Table 1. Band gap of some solids
Material	$E_g$ (eV)
SrGeOS2	3.9
Rb2Au2Cd2S4	2.81
CuBiS2	1.65
Na6Pb3(PS4)4	2.7
TaCuS3	1.24
HgGa2S4	2.84